CrTa₃S₆ has no band gap: it is a metal.

The band gap is 4.3 eV in Na₂Ta₄O₁₁, against 4.1 eV in TaO₂F.

Ta₅Si₃ is a metallic conductor, and has no band gap.